Task: give the experimental result for HoFeO3 (Pnma, powder, orthorhombic GdFeO3-type perovskite, Pbnm setting, 300 K).
Answer: unit cell a = 5.283 Å, b = 5.591 Å, c = 7.61 Å

Q: What unit cell has been measured for Pb3O4 (Pbam, 240 K)?
A: a = 8.807 Å, b = 8.819 Å, c = 6.564 Å, 18.21 Å³ per atom.

Task: give the experimental result for Er2BiO2 (I4/mmm, powder, 295 K).
Answer: unit cell a = 3.846 Å, c = 13.159 Å

Q: What unit cell has been measured for C10Mn2O10 (C2/c, 74 K)?
A: c = 14.088 Å.

Task: give the experimental result for BaAgF4 (I4/mcm, powder).
Answer: unit cell a = 6.03 Å

Q: What unit cell has been measured for AcBrO (P4/nmm)?
A: a = 4.28 Å, c = 7.41 Å, 22.62 Å³ per atom.

Task: give the experimental result for KPrS2 (R-3m).
Answer: unit cell a = 4.192 Å, c = 21.892 Å

Q: What unit cell has been measured for SnSe2 (P-3m1, CdI2-type layered)?
A: a = 3.83 Å.

Task: give the experimental result for C20H19IN5 (P-1, 298 K).
Answer: unit cell 10.51 Å³ per atom

Q: What unit cell has been measured for NiI2 (R-3m, film, 1 layer, 2 K)?
A: a = 3.88 Å.

Task: give the experimental result for SrMn0.9Zn0.1Sb2 (Pnma, doped, orthorhombic Pnma).
Answer: unit cell a = 23.144 Å, b = 4.374 Å, c = 4.423 Å

Q: What unit cell has been measured for KVOF4 (P21/c)?
A: 14.67 Å³ per atom.

Task: give the experimental result for Na2FeH4C5N6O3 (Pnnm, 100 K).
Answer: unit cell a = 6.141 Å, b = 11.845 Å, c = 15.551 Å, 13.47 Å³ per atom

Q: What unit cell has been measured for Ba2UFeO6 (Fm-3m)?
A: a = 8.361 Å, 14.61 Å³ per atom.

Task: give the experimental result for EuAl2.72Ga1.28 (I4/mmm, 90 K).
Answer: unit cell a = 4.343 Å, c = 11.018 Å

Task: give the experimental result for AgCN (R3m, powder, 10 K).
Answer: unit cell a = 5.905 Å